The band gap is 0.12 eV for hexavanadium tridecaoxide, 1.0 eV for vanadium tetrasulfide, 3.66 eV for Lu0.5Yb0.5VO4, 0 eV for V₃Pb, 0.15 eV for tetravanadium heptoxide and 2.05 eV for zirconium pyrovanadate.